## CsPSO2 (P21/c)
Lab-measured results
unit cell: 23.7 Å³ per atom

## CuH4Cl2O2 (Pmna, 100 K)
Lab-measured results
unit cell: a = 8.04 Å, b = 3.72 Å, c = 7.36 Å, 12.2 Å³ per atom

## Mn2.2Fe0.8Sn (P63/mmc)
Lab-measured results
unit cell: a = 5.59 Å, c = 4.47 Å

## Rb2PbO3 (Pnma)
Lab-measured results
unit cell: a = 5.98 Å, b = 10.8 Å, c = 7.49 Å, 20.2 Å³ per atom

## Sc2FeB2Ir5 (P4/mbm)
Lab-measured results
unit cell: a = 9.37 Å, c = 3.03 Å, 13.3 Å³ per atom

## FePH4O6 (Pbca, 295 K)
Lab-measured results
unit cell: a = 8.7 Å, b = 9.87 Å, c = 10.1 Å, 9.0 Å³ per atom

## LaSc3B4O12 (C2/c)
Lab-measured results
unit cell: 11.0 Å³ per atom

## La2C2N4O (C2/c)
Lab-measured results
unit cell: 13.9 Å³ per atom

## CaAlSi (P6/mmm, hexagonal C32 (AlB2 type), Al/Si disordered)
Lab-measured results
unit cell: a = 4.19 Å, c = 4.4 Å

## ZnSc2S4 (Fd-3m, powder, cubic spinel)
Lab-measured results
unit cell: a = 10.48 Å

## Fe0.95Co0.05Se (P4/nmm)
Lab-measured results
unit cell: a = 3.77 Å, c = 5.51 Å

## Tb3TaO7 (Cmcm, powder, 295 K)
Lab-measured results
unit cell: a = 7.47 Å, b = 10.57 Å, c = 7.51 Å